Table 8. Bandgap of some solids
Material	Eg (eV)
Ca3Mn2O7	1.29
In(PO3)3	5.6
niobium pentoxide (Nb2O5)	3.4
distrontium stannate (Sr2SnO4)	4.6
potassium iodate	4.02
thulium oxide	5.4
CeV2BiO8	1.69
Ca6SiGeO2	0.84
nickel chromite	1.8
lithium peroxide (Li2O2)	3.0